Laboratory data

[measured] Lu2CoB6 (Pbam): unit cell = a = 8.99 Å, b = 11.312 Å, c = 3.494 Å, 9.87 Å³ per atom
[measured] C4H7NS2IBr (Cc, 293 K): unit cell = 14.56 Å³ per atom
[measured] La13V7Se16O15 (Cmc21, 293 K): unit cell = a = 3.938 Å, b = 54.009 Å, c = 18.349 Å, 19.13 Å³ per atom
[measured] Ba2ZnGe2S6O (P-421m): unit cell = a = 9.636 Å, c = 6.451 Å, 24.96 Å³ per atom